Laboratory data

formula & method & unit cell \\
\hline
Co2Si (Pnma, powder) & experiment & a = 4.906 Å, b = 3.729 Å, c = 7.09 Å \\
Pr11Cd45 (F-43m, powder) & experiment & a = 21.848 Å \\
Li2ZnSn (Fm-3m) & experiment & a = 6.65 Å, 18.38 Å³ per atom \\
KEu(FeAs)4 (I4/mmm) & experiment & a = 3.866 Å, c = 12.962 Å \\
Sr3NiIrO6 (R-3c, powder, rhombohedral chain structure (K4CdCl6-type), hexagonal setting, 100 K) & experiment & a = 9.61 Å, c = 11.165 Å \\
Bi4Te5 (P-3m1, powder) & experiment & a = 4.415 Å \\
CrFeO3 (R-3c, 7 K) & experiment & a = 5.003 Å, c = 13.594 Å \\
AlBMo (Cmcm) & experiment & a = 3.212 Å, b = 13.985 Å, c = 3.102 Å, 11.61 Å³ per atom \\
Mo3P (I-42m, powder, tetragonal alpha-V3S type, 300 K) & experiment & a = 9.791 Å, c = 4.826 Å \\
Rb2EuGaSi4O12 (C2/c, 293 K) & experiment & 15.45 Å³ per atom \\
K2Hg3Ge2Se8 (Aea2) & experiment & a = 19.851 Å, b = 10.004 Å, c = 8.61 Å, 28.50 Å³ per atom \\
Ca3Zn3Te2O12 (I4132) & experiment & a = 12.621 Å, 12.56 Å³ per atom \\
Zn2NCl0.47Br0.53 (Pna21, 293 K) & experiment & a = 6.168 Å, b = 7.538 Å, c = 6.026 Å \\
K2Ta15O32 (R-3) & experiment & a = 7.807 Å \\
NiH8C4O8 (C2/c, 298 K) & experiment & 9.29 Å³ per atom \\
SrO (Fm-3m) & experiment & a = 5.104 Å, 16.62 Å³ per atom \\
MgS (Fm-3m, powder, 298 K) & experiment & a = 5.202 Å \\
AgC4ON2H3 (P21/c, 298 K) & experiment & 10.41 Å³ per atom \\
Zn2TiO4 (Fd-3m) & experiment & a = 8.469 Å \\
Li3PO4 (Pnma) & experiment & a = 10.26 Å, b = 6.07 Å, c = 4.86 Å, 9.46 Å³ per atom \\
C19H24N2O4 (P21/c, 295 K) & experiment & a = 11.138 Å, b = 47.332 Å, c = 14.436 Å \\
C30H20 (P-1, 153 K) & experiment & a = 8.095 Å, b = 11.075 Å, c = 11.901 Å \\
Cs3ClO (Pnma) & experiment & a = 9.443 Å, b = 4.452 Å, c = 16.32 Å, 34.30 Å³ per atom \\
PbSe (Fm-3m, powder) & experiment & a = 6.128 Å \\